Table 5. Forbidden gap of some solids
Material	$E_g$ (eV)
C24H26N2O2S2	2.74
antimony sulfoiodide	1.84
copper magnesium tin sulfide	1.6
Cu2EuGeS4	2.32
BaSnS2	2.4
Ag5SbS4	1.6